Ba2MgMoO6
Band gap: 2.7 eV

Mg2SnS4
Band gap: 2.05 eV

calcium magnesium silicide (CaMgSi)
Band gap: 0.26 eV

Cd0.45Mg0.55Se
Band gap: 2.82 eV

Na2MgPb
Band gap: 0 eV

Mg0.27Zn0.73O
Band gap: 3.92 eV

LaMgNi4
Band gap: 0 eV

Mg2Cu
Band gap: 0 eV

YMg2Cu9
Band gap: 0 eV

Mg0.375Mn0.625GeN2
Band gap: 2.7 eV